For Ir3La7, the band gap is zero. The band gap of La3Pt4 is 0 eV, as it is metallic. LaPt has a band gap of 0 eV. It is a metal. La3Ru8B6 has no band gap: it is a metal. For LaNi9Si4, the band gap is zero. SrLa2Ti3O10 is a wide-gap material with a band gap of 3.14 eV.